| Compound | Band gap (eV) |
|---|---|
| LaRu4P12 | 0 |
| BiPO4 (P21/c) | 3.85 |
| FeSi4P4 | 1.18 |
| As0.72P0.28 | 0.17 |
| Mo8P5 | 0 |
| RuPAs | 0.8 |
| Cd2P3Cl | 1.87 |
| Zn3Pb3TeP2O14 | 4.9 |
| germanium monophosphide (GeP) | 0.9 |
| ZnP2 (P41212) | 2.21 |